Cu₂MnGeS₄ is known to have a band gap of approximately 2.21 eV. With a band gap of around 0.29 eV, Cu2.95SbSe4 is a narrow-gap material. How wide is the band gap in Cu₃DyS₃? It's 1.6 eV. CuGaS1.5Se0.5 is a semiconductor with a band gap of 2.29 eV. For Cu1.95Zn1.00Ge0.37Si0.64Se4, $E_g$ = 1.78 eV. For CuInSnSe₄, the band gap is 0.71 eV.